Table 6. Band gap of some solids
Material	E_g (eV)
Sr2V2O7	2.97
Sr2TiO4	3.52